Al0.44In0.56P is a semiconductor. Its band gap is around 2.33 eV. Li₃GaP₂'s band gap is approximately 2.18 eV. LuNi₄P₂ is a metal (Eg = 0 eV). How wide is the band gap in Cs₃AuP₂Se₈? It's about 2.24 eV.